The band gap of K(NiS)2 is 0 eV, as it is metallic.

Bi3Ni is a metal (E_g = 0 eV).

It takes approximately 0.4 eV to lift an electron across the band gap of LiNiO2.

SrNiSn3 has no band gap: it is a metal.

Ni2Mo3O8 has a 1.7 eV band gap.

NiS2 has a band gap of around 0.27 eV.